## LiCoF4 (P21/c, powder)
Experimental results
unit cell: b = 4.665 Å